C2H8CdI2N4S2 is a wide-gap material. Its band gap is 3.83 eV. Nb2CCl2 has a band gap of 0 eV. It is a metal. What is the band gap of Pu2C3? It has none, as it is a metal. MoC is a metal, with no band gap. The valence and conduction bands of NaH4C3N3O4 are separated by around 5.06 eV. Cr7C3 is metallic, so its band gap is 0 eV. Mo2GaC is a metal, with no band gap. Ti3GeC2 is a metallic conductor, and has no band gap. Nb2InC has no band gap: it is a metal. The band gap of CeMo2Si2C is 0 eV, as it is metallic.